Table 6. Band gap of some solids
Material	Eg (eV)
PbTe0.5Se0.35S0.15	0.33
Cd0.37Zn0.63Se	2.23
iridium diselenide (IrSe2)	1.0
RbPbPSe4	2.07
SnZr0.58Ti0.42Se3	0.78
GePb4Se5	0.35
Li2BaSnSe4	2.18
Ga0.2In1.8Se3	1.98
KBiSe2 (alloy)	0.84
Sr2ZnCu2(SeO)2	2.16